SmInO3 is a wide-gap material. Its forbidden gap is 4.12 eV. The conduction band of indium fluoride (InF3) lies 8.2 eV above its valence band.